Y3Sc2Al3O12 is an insulator whose band gap is approximately 6.0 eV. The band gap of Al is 0 eV, as it is metallic. How wide is the band gap in Al0.08In1.92Se3? It's approximately 1.8 eV. Take the band gap of CdAl2S4 to be 4.2 eV.